Measurements on CaCu3Ti4O12 (Im-3, perovskite-derived cubic) yield an electronic permittivity of 6.5.

Measurements on SiO2 (P3121, alpha-quartz, in the basal plane) yield an electronic permittivity of 2.296.

By experiment, one obtains for Al0.41In0.03Ga0.56N (P63mc, in the basal plane) an electronic permittivity of 4.82.

By experiment, one obtains for TbFeO3 (Pnma, orthorhombic perovskite, along a, 300 K) an electronic permittivity of 4.82.